IrW3 is a metal, with no band gap.

The band gap of Be5Ir is 0 eV, as it is metallic.

The band gap is 1.2 eV in Ir3Si5, against 0.7 eV in Ba8Al2IrO14.

Ir3Th is a metallic conductor, and has no band gap.

GeHfIr is a metallic conductor, and has no band gap.

For IrSiZr, the band gap is zero.

The band gap of ThIrSi is 0 eV, as it is metallic.

IrGe is a metallic conductor, and has no band gap.

The band gap of UIrSi3 is 0 eV, as it is metallic.